TmMo6Se8 is a metallic conductor, and has no band gap. For La3Se4Cl, Eg = 1.75 eV. The band gap of Ga2Se0.6Te2.4 (1.2 eV) is narrower than that of Cu2CdGeS1.6Se2.4 (1.61 eV). What is the band gap of Pb2Ge(SeO3)4? It is approximately 4.1 eV. Beryllium selenide is a wide-gap material with a band gap of about 4.2 eV.